Take the band gap of boron thiophosphate (BPS4) to be around 3.3 eV.

NaB3P2S10 is characterized by a band gap of 3.42 eV.